The band gap is 2.4 eV for NaIn₅S₈, 4.5 eV for Ca₂InSbO₆, 1.77 eV for Ba₃In₂Cu₂S₂O₅ and 1.79 eV for Tl0.8In0.8Sn0.2Se2.